Some typical values of the band gap are 3.26 eV for Li₂CdSnS₄, 3.0 eV for CdSnO₃, 0.52 eV for Eu(CdSb)₂, 0.23 eV for Cd3As1.32P0.68, 1.75 eV for Cd0.89Mn0.11Te, 1.53 eV for Cd0.9716Zn0.0284Te, 2.96 eV for Pb0.1Cd0.9I2, 3.5 eV for CdI₂, 3.3 eV for Ba₂CdTeO₆ and 2.52 eV for Cd₄GeS₆.